| Compound | Eg (eV) |
|---|---|
| CeIr5 | 0 |
| CeMgZn2 | 0 |
| CeNi5 | 0 |
| CsCuCe2S6 | 2.0 |
| CeMg2Cu9 | 0 |
| CeCuAl3 | 0 |
| CeOs4P12 | 0.3 |
| CeRh2As2 | 0 |
| Ce2RhIn8 | 0 |
| ZnCe6Si2S14 | 1.8 |